By experiment, one obtains for LaAgAl3 (Cmcm, polycrystal) a unit cell of b = 10.87 Å.